silver bismuth ditelluride (AgBiTe2)
Band gap: 0.3 eV

EuV2BiO8
Band gap: 2.64 eV

Mg3Sb1.1Bi0.9
Band gap: 0.24 eV

HgBi2S4
Band gap: 1.41 eV